| composition | unit cell, experimental |
|---|---|
| Nb2SnC (P63/mmc) | a = 3.241 Å, c = 13.802 Å |